| Compound | $E_g$ (eV) |
|---|---|
| InMo₆Se₈ | 0 |
| YIn₃ | 0 |
| Ti₂InN | 0 |
| AgInO₂ | 1.92 |
| Tl₂InGaTe₄ | 0.88 |
| Ba₂YInTe₅ | 1.36 |
| LiIn(IO₃)₄ | 4.27 |
| In₂Se₃ (R3m) | 1.35 |
| Ga1.2In0.8O3 | 3.82 |
| Ga0.90In0.10Se | 1.92 |